Ga0.75In0.25Sb has a 0.5 eV band gap. The band gap of trimagnesium diantimonide (Mg3Sb2) (0.82 eV) is narrower than that of GeS0.79Se0.21 (1.49 eV). EuFBiS2 is a metal, with no band gap. How wide is the band gap in NiC2(SN)2? It's 2.5 eV. Nonacobalt octasulfide is a metallic conductor, and has no band gap.